What is the band gap of Mo? It has none, as it is a metal. MoP is a metallic conductor, and has no band gap.